## VO2 (P42/mnm, powder, 300 K): Size of the average displacement of the metal atoms along c, either way from the ideal rutile site (zero in ideal rutile), from short-range metal-metal pairing at 300 K with 15% of V replaced by Mo
Experimental results
value: 0.0151 fraction of c

## Ca(CoAs)2 (I4/mmm, 295 K): Fractional z coordinate of As at room temperature with 11% of the Co replaced by Ni (0.3672(4) in the Ni-free crystal, CaCo1.86As2)
Experimental results
value: 0.3666 fraction of c